Some typical values of the bandgap are 1.73 eV for tin hexaselenohypodiphosphate, 0 eV for manganese phosphide, 0.4 eV for osmium tetraphosphide (OsP₄), 2.21 eV for ZnP₂ (P41212), 1.88 eV for lead hexaselenohypodiphosphate and 0 eV for lanthanum cobalt phosphide oxide.